For ZnPS₃, $E_g$ = 3.4 eV. ZrS₃ ($E_g$ = 2.1 eV) is a semiconductor. What is the band gap of TaS₃? It is approximately 0.14 eV. $E_g$(BaCu₃GaS₄) = 2.2 eV.